U3Cu3Sn4 has no forbidden gap: it is a metal.

U6Ni has a forbidden gap of 0 eV. It is a metal.

URhIn5 is a metal, with no forbidden gap.

Uranium dibismuthide (UBi2) is a metallic conductor, and has no forbidden gap.